With a band gap of 2.57 eV, CsPbBr2Cl is a semiconductor.

How wide is the band gap in CsPbBr0.6Cl2.4? It's around 2.79 eV.